Niobium dioxide (NbO2) and RbPbCO3F have band gaps of 0.88 and 4.1 eV, respectively. Eg(sodium metabismuthate (NaBiO3)) = 2.6 eV. Sr2CeIrO6 has a band gap of 0.3 eV.